Values from experiment

Ti0.852Nb0.232Al0.916 (P4/mmm) by measurement -> unit cell c = 4.066 Å
Tm0.25Tb0.75Al2 (Fd-3m, 295 K) by measurement -> unit cell a = 7.843 Å
CF5NS (Pnma) by measurement -> unit cell a = 9.494 Å, b = 5.848 Å, c = 8.391 Å
CoBi2SO7 (Pbca, 293 K) by measurement -> unit cell a = 5.415 Å, b = 14.244 Å, c = 15.759 Å, 13.81 Å³ per atom
Zr(MoO4)2 (C2/c) by measurement -> unit cell a = 11.433 Å, b = 7.935 Å, c = 7.46 Å
Zr4Ru2N (Fd-3m, powder) by measurement -> unit cell a = 12.3 Å
MgCr2O4 (I41/amd) by measurement -> unit cell a = 5.892 Å, c = 8.317 Å, 10.31 Å³ per atom
Cu2CdSiS4 (Pmn21, 296 K) by measurement -> unit cell a = 7.609 Å, b = 6.481 Å, c = 6.249 Å
NdNbO4 (I41/a) by measurement -> unit cell a = 5.34 Å, c = 11.476 Å, 13.63 Å³ per atom
Ce2Te4Cl2O11 (P-1, 100 K) by measurement -> unit cell 18.24 Å³ per atom
NH6ZnC3PO5 (P21/c, 293 K) by measurement -> unit cell 9.87 Å³ per atom
PrSeF (P4/nmm, powder) by measurement -> unit cell c = 7.13 Å
Fe1.98Ni0.02O3 (R-3c) by measurement -> unit cell a = 5.03 Å, c = 13.735 Å
Ce3Ag4Sn4 (Immm, powder) by measurement -> unit cell a = 4.679 Å, b = 7.362 Å, c = 15.547 Å
La3Ni4Si4 (Immm) by measurement -> unit cell a = 4.13 Å, b = 4.176 Å, c = 23.578 Å
Ti (P63/mmc) by measurement -> unit cell c = 4.688 Å